Table 5. Band gap of some solids
Material	$E_g$ (eV)
Ag₂BiO₃	1.25
CdMoTeO₆	3.59
NaBiO₃	2.6
Ti0.9688V0.0312O2	3.22